Li₅AlSe₄ has a band gap of 3.65 eV. What is the band gap of Pb0.94Sn0.06Se0.94Te0.06? It is about 0.16 eV.